Bandgap
- NbPtGe: 0 eV
- CePtAl3: 0 eV